Reported measurements

[experimental] Ti (P63/mmc, polycrystal): Gauge factor (ΔR/R per unit lengthwise strain) of a commercial-purity Ti wire stretched uniaxially, not biaxially, from 0 to 1% total strain. Positive means that resistance rises in tension. It is for resistance, so it includes the wire's change of shape as well as that of its resistivity: value = 0.17 (ΔR/R) per unit strain